Measured properties

composition	unit cell (lab-measured)
K0.9Na0.94Mg1.97Fe0.09Mn0.01Ti0.01Si3.98Al0.02O10F2 (C2/m)	c = 10.198 Å